The band gap is 0.92 eV in iron ditelluride, against 0.5 eV in LuFe2O4.

How wide is the band gap in Cs2FeAgCl6? It's approximately 1.55 eV.

Take the band gap of BiFeWO6 to be around 2.35 eV.

Fe5SiB2 has no band gap: it is a metal.

Holmium orthoferrite ($E_g$ = 2.07 eV) is a semiconductor.

Iron digermanide (FeGe2) is a metal, with no band gap.

Iron diarsenide (FeAs2) exhibits a band gap of about 0.2 eV.

It takes approximately 1.6 eV to lift an electron across the band gap of KBiFe2O5.

The accepted value for the band gap of TaFeSb is around 0.53 eV.